Values from experiment

## Cs2Li2TiO4 (P-1, powder)
Measured results
unit cell: b = 5.95 Å, c = 5.83 Å

## MgPd (Pm-3m)
Measured results
unit cell: a = 3.16 Å, 15.8 Å³ per atom

## Mg2Ni0.9Co0.1 (P6222)
Measured results
unit cell: a = 5.21 Å, c = 13.27 Å

## Cu3.01Sb0.89As0.12Se3.98 (I-42m)
Measured results
unit cell: a = 5.63 Å, c = 11.23 Å

## Zr0.04Mo0.96B2 (P6/mmm)
Measured results
unit cell: a = 3.05 Å

## CaCrSi4O10 (P4/ncc, powder)
Measured results
unit cell: a = 7.38 Å, c = 15.11 Å

## BaCe0.89Gd0.1Cu0.01O3 (Pnma, doped, orthorhombic perovskite, Pmcn setting)
Measured results
unit cell: b = 8.79 Å, c = 6.23 Å

## C6H11AsF6N2 (P21/c, 298 K)
Measured results
unit cell: a = 8.87 Å, b = 9.42 Å, c = 13.79 Å

## TbAl3B4O12 (R32, 100 K)
Measured results
unit cell: a = 9.3 Å, c = 7.26 Å, 9.1 Å³ per atom

## Mg3Si2H4O9 (P63cm)
Measured results
unit cell: a = 5.32 Å, c = 14.54 Å, 9.9 Å³ per atom

## Nb0.4Ti0.6S2 (P-3m1)
Measured results
unit cell: a = 3.39 Å, c = 5.76 Å

## Zr2Co0.456Ni0.544 (I4/mcm, 303 K)
Measured results
unit cell: a = 6.42 Å, c = 5.35 Å

## Ba2GdInTe5 (Cmc21, 153 K)
Measured results
unit cell: b = 20.06 Å

## Sb2Te2.11Se0.89 (R-3m)
Measured results
unit cell: a = 4.2 Å, c = 30.01 Å

## BaNdFeCuO5 (P4mm, powder)
Measured results
unit cell: a = 3.92 Å, c = 7.75 Å

## NaMnO4 (P21/c)
Measured results
unit cell: a = 5.73 Å

## Mn(BiTe2)2 (R-3m, powder, 10 K)
Measured results
unit cell: a = 4.31 Å, c = 40.68 Å

## CsFeP2O7 (P21/c, 293 K)
Measured results
unit cell: 14.1 Å³ per atom

## Ba2Cu(PO4)2 (C2/m, powder, monoclinic)
Measured results
unit cell: a = 12.14 Å, b = 5.12 Å, c = 6.87 Å

## Cd2Re2O7 (Fd-3m)
Measured results
unit cell: a = 10.22 Å, 12.1 Å³ per atom

## KC10 (Im-3)
Measured results
unit cell: a = 11.39 Å, 11.2 Å³ per atom

## Zn0.9301Cd0.0699S (P63mc)
Measured results
unit cell: c = 6.29 Å

## Ba2YTaO6 (Fm-3m)
Measured results
unit cell: a = 8.44 Å

## K2UPd3S6 (Fmmm, 89 K)
Measured results
unit cell: a = 9.73 Å, b = 13.87 Å, c = 16.75 Å, 23.5 Å³ per atom

## Cs5Hg19 (I4/m)
Measured results
unit cell: a = 11.8 Å, c = 10.81 Å, 31.4 Å³ per atom

## Rb2TeCl6 (Fm-3m)
Measured results
unit cell: a = 10.23 Å, 29.8 Å³ per atom

## MoO2 (P21/c, monoclinic)
Measured results
unit cell: a = 5.61 Å, b = 4.86 Å, c = 5.63 Å

## YMn2.44Zn16.6In2.96 (Fd-3m, cubic CeCr2Al20 type, 300 K)
Measured results
unit cell: a = 14.41 Å

## AgC6O2N2H5S (P21/c, 293 K)
Measured results
unit cell: 10.8 Å³ per atom

## Ti5.04Si2.44Al0.52 (P63/mcm)
Measured results
unit cell: a = 7.5 Å, c = 5.18 Å

## H10C6O3 (P21/c)
Measured results
unit cell: 9.1 Å³ per atom

## Cs2SnBr6 (Fm-3m, nanostructure)
Measured results
unit cell: a = 10.84 Å